Sc2H6Se3O12 (R3c) by measurement -> unit cell a = 9.65 Å, c = 20.78 Å, 12.1 Å³ per atom